Forbidden gap
- Ba4SiSb2Se11: 1.43 eV
- Ba2MnO2Ag1.86Se2: 1.18 eV
- Cs2ZnSn3Se8: 2.12 eV
- Cd0.56Mg0.44Se: 2.7 eV
- Gd2SeO2: 3.6 eV
- CsCdGdSe3: 2.6 eV